Experiments find that VCu3S4 (P-43m) has a unit cell of a = 5.37 Å, 19.36 Å³ per atom.
Experiment gives SmFe11Mo (I4/mmm) a unit cell of a = 8.548 Å, c = 4.772 Å.